Experimental results

[measured] Ti (P63/mmc, polycrystal): unit cell = a = 2.95 Å, c = 4.68 Å
[measured] HfS3 (P21/m): unit cell = a = 5.09 Å, b = 3.6 Å, c = 8.97 Å
[measured] K2FeCuC6N6 (Fm-3m): unit cell = a = 9.99 Å, 15.6 Å³ per atom
[measured] CaGaPt (Pnma): unit cell = a = 7.18 Å, b = 4.43 Å, c = 7.59 Å, 20.1 Å³ per atom
[measured] Hf0.51Ti0.49Ni0.98Sn (F-43m, half-Heusler): unit cell = a = 6.03 Å
[measured] Mg0.2Mn0.2Fe0.2Co0.2Ni0.2O (Fm-3m, rocksalt): unit cell = a = 4.28 Å
[measured] Mn3PtN (Pm-3m, 295 K): unit cell = a = 3.97 Å
[measured] K2CaV2O7 (P-1, 298 K): unit cell = 16.2 Å³ per atom
[measured] C5H7N5Cl2 (Pnma, 150 K): unit cell = a = 13.44 Å, b = 6.48 Å, c = 9.37 Å, 10.7 Å³ per atom
[measured] CdSnO3 (R-3): unit cell = a = 5.45 Å, c = 14.96 Å
[measured] KOs2O6 (Fd-3m, cubic beta-pyrochlore): unit cell = a = 10.1 Å
[measured] Ag2SnHgSe4 (Pmn21): unit cell = a = 8.46 Å, b = 7.34 Å, c = 6.99 Å, 27.1 Å³ per atom